| Compound | E_g (eV) |
|---|---|
| Cd0.97Be0.03Te | 1.61 |
| Pd3Te | 0 |
| Ag2Mo3Te3O16 | 2.85 |
| ZrGeTe | 0 |
| EuGa2Te4 | 1.1 |
| Li2HfTeO6 | 3.98 |